BaAu2S2 exhibits a band gap of approximately 2.49 eV.

PdAuScAl is a metallic conductor, and has no band gap.